The energy gap is 0.94 eV for CuIn5Te8 and 1.65 eV for CuBiS2.